The band gap is 0 eV for AuGa and 0 eV for In₂Au.